CeIn2Ni9 has a band gap of 0 eV. It is a metal. Take the band gap of Sr2CeIrO6 to be about 0.3 eV.